Band gap
- Co2MnGa: 0 eV
- CoB: 0 eV
- SrCo2Al9: 0 eV
- CoU6: 0 eV
- CoTe2: 0 eV
- ThGa4Co: 0 eV
- CoTa3S6: 0 eV
- FeCo: 0 eV
- YCo2: 0 eV
- LaCo9Si4: 0 eV